Some typical values of the bandgap are 4.5 eV for LaN5Si3, 3.27 eV for Li0.5Zn0.5Ge1.5Ga0.5N3, 2.82 eV for Zn0.9Ga0.1N0.1O0.9, 2.1 eV for SrTaO2N, 0 eV for VN and 0 eV for Nb3Al2N.